Ga0.90In0.10Se is a semiconductor whose band gap is about 1.92 eV. Consider LiGa0.55In0.45Te2, which has a band gap of around 1.84 eV.